Experimental results

| composition | magnetic order, experimental |
|---|---|
| CsCrF4 (P-62m, in a 120° structure with k = (1/2, 0, 1/2), at 0.8 K, by elastic neutron scattering, on a polycrystal) | antiferromagnetic |
| DyIr2Si2 (I4/mmm, from the magnetisation, on a single crystal, at low temperature) | antiferromagnetic |
| BaCo2As2 (I4/mmm, down to 1.8 K, from the magnetic susceptibility, on single crystals) | none |
| Al12Ru4Tb3 (P63/mmc, of the Tb moments, for Tb) | antiferromagnetic |
| Th6Mn23 (Fm-3m, a Pauli paramagnet) | none |
| UPt3 (P63/mmc, k = (1/2, 0, 0), with tiny moments, by neutron diffraction) | antiferromagnetic |
| DyZrSb (I4/mmm, at 2 K, by neutron diffraction) | ferromagnetic |
| FeCl2C8H8N4 (I4122, powder, tetragonal chiral, 1.6 K) | antiferromagnetic |
| Ho2Ru2O7 (Fd-3m, of the Ru moments, with the Ho moments ordering ferromagnetically below 1.55 K, at 31 K, by neutron diffraction, on a powder, for Ru) | antiferromagnetic |
| CeRhIn4.84Sn0.16 (P4/mmm, tetragonal HoCoGa5-type) | antiferromagnetic |
| NdIrSi (P213, cubic LaIrSi type) | ferromagnetic |
| GdCrO4 (I41/amd, of the Cr moments, with the Gd sublattice ordering below 4.8 K, by magnetisation and heat capacity, for Cr) | ferromagnetic |
| Ba3MnSb2O9 (C2/c, monoclinic triple perovskite) | antiferromagnetic |
| PrZn (Pm-3m, k = (0, 0, 1/2), at 4.2 K, by neutron diffraction) | antiferromagnetic |
| TmMnO3 (P63cm, of the Mn moments, with neighbouring spins about 120° apart, at low temperature, for Mn) | antiferromagnetic |
| LiCrGe2O6 (P21/c, at low temperature) | antiferromagnetic |